- TiPd (Pmma): Austenite finish temperature (orthorhombic B19 to cubic B2, on heating) with 2 at.% Hf in place of Ti (Ti48Pd50Hf2), down from 587 degC in undoped TiPd: value (lab-measured) 570 degC
- AlFe3 (Fm-3m, polycrystal): Temperature at which D03 chemical order is lost (to B2, on heating the as-cast alloy at 2 K/min, approximate) in Fe73.5Al13.9Ga12.6, i.e. slightly Fe-poor Fe3Al with about 48% of the Al replaced by Ga; the temperature itself, not a shift from Fe3Al: value (lab-measured) 640 degC
- ZrO2 (P21/c): Temperature at which ZrO2 with 6% of its Zr replaced by Ce finishes returning from tetragonal to monoclinic on cooling (martensite finish, approximate): value (lab-measured) 642 degC
- NbRu (P4/mmm): Temperature of the martensitic transition of NbRu between the cubic CsCl-type phase (stable above) and the tetragonal phase (stable below), with almost no hysteresis: value (lab-measured) 900 degC
- LiAlO2 (P41212, powder): Temperature at which layered alpha-LiAlO2 (R-3m) begins to convert slowly to gamma-LiAlO2 (P41212) on heating at ambient pressure in 24 h stages (single-phase gamma only after 1000 degC); a kinetic onset, not an equilibrium temperature: value (lab-measured) 900 degC